Band-gap energy
- MnGeN2: 2.5 eV
- CsSn0.28Ge0.72Br3: 2.3 eV
- CuInGeSe4: 1.26 eV
- CuAlGeSe4: 2.25 eV
- ZnEuGeS4: 2.26 eV
- V2GeC: 0 eV